How wide is the energy gap in KHgSbSe3? It's around 1.85 eV. The energy gap in Cs3Bi0.8Sb1.2Br9 amounts to 2.45 eV. What is the energy gap of BaSbPt? It has none, as it is a metal. La2Sb has an energy gap of 0 eV. It is a metal.